ScTlS2 exhibits a band gap of about 1.51 eV.

The accepted value for the band gap of Cu3ScS3 is about 1.86 eV.

ScPdGe has a band gap of 0 eV. It is a metal.

ScTc2 has no band gap: it is a metal.

RbSc(SeO3)2 is characterized by a band gap of about 4.9 eV.

What is the band gap of NaScTe2? It is 1.2 eV.